Reported measurements

## HoCrO3 (Pnma, powder, orthorhombic GdFeO3-type perovskite, UV-Vis-NIR absorption, 300 K)
Experimental results
band gap: 3.26 eV

## CeFe4P12 (Im-3, filled skutterudite, fit to activated behaviour)
Experimental results
band gap: 0.13 eV

## TiSe2 (P-3m1, few layer, 2 layers, normal phase, 2 trilayers, ARPES lineshape fitting, 300 K)
Experimental results
band gap: 0.05 eV

## Mn(SbO3)2 (P321, nanostructure, photoacoustic spectroscopy)
Experimental results
band gap: 1.78 eV

## In0.525Ga0.475As (F-43m, film, zinc blende, tetragonally strained, optical absorption, 4 K)
Experimental results
band gap: 0.8 eV

## CsAgCdS2 (I4/mmm, diffuse reflectance)
Experimental results
band gap: 2.42 eV

## Si (Fd-3m, diamond cubic, spectrophotometer transmittance, 293 K)
Experimental results
band gap: 1.12 eV

## BaAg2SnS4 (I222, powder, UV-Vis-NIR diffuse reflectance)
Experimental results
band gap: 1.77 eV

## ZrSe2 (P-3m1)
Experimental results
band gap: 1.18 eV

## LiGaO2 (Pna21, powder, optical band gap)
Experimental results
band gap: 5.6 eV

## Al4C3 (R-3m, optical absorption)
Experimental results
band gap: 2.3 eV

## CeO2 (Fm-3m, nanostructure, cubic fluorite, UV-vis spectroscopy)
Experimental results
band gap: 3.09 eV